RhP
Band gap: 0 eV

C₂RhU₂
Band gap: 0 eV